How wide is the bandgap in Mn0.55Zn0.45GeN2? It's 2.6 eV.

Li4CdGe2S7 has a 3.6 eV bandgap.

For HgEuGeSe4, Eg = 1.97 eV.

Eg(Cu0.68Ga0.64Ge0.35S2) = 2.3 eV.